For Cd3P2, the bandgap is about 0.55 eV. The bandgap of CaCd2P2 is 1.58 eV. How wide is the bandgap in InAs0.66P0.34? It's 0.7 eV. With a bandgap of about 1.9 eV, Ga0.51In0.49P is a semiconductor. What is the bandgap of Mn3P? It has none, as it is a metal. Th3P4 is a narrow-gap material. Its bandgap is 0.43 eV.